For Li4SnS4, the band gap is about 3.54 eV. Li3SrMnN3 has a band gap of 1.11 eV. With a band gap of 3.7 eV, LiLaMgWO6 is a wide-gap material. LiI has a 6.1 eV band gap.